With a band gap of 3.1 eV, SrCuSF is a wide-gap material. SrTmCuS3's band gap is 2.57 eV. The conduction band of SrCuO2 lies 1.42 eV above its valence band. The conduction band of Sr3AlSb3 lies 0.7 eV above its valence band. The valence and conduction bands of Sr2SnS3F2 are separated by 3.06 eV. Strontium orthovanadate is a wide-gap material with a band gap of around 3.75 eV.